{"formula": "MgPdF6 (R-3, powder)", "source": "measured", "unit cell": "a = 4.98 Å"}
{"formula": "Mn(Pt0.48Pd0.52)5P (P4/mmm, tetragonal anti-CeCoIn5 type, 300 K)", "source": "measured", "unit cell": "a = 3.888 Å, c = 6.861 Å"}